Ba2B5O9Cl is characterized by a band gap of around 6.56 eV.

The band gap of YB2C2 is 0 eV, as it is metallic.

Consider CsB3O5, which has a band gap of approximately 7.42 eV.

Re7B3 is a metal, with no band gap.

V3B2 is a metal, with no band gap.

The conduction band of B6P lies approximately 3.3 eV above its valence band.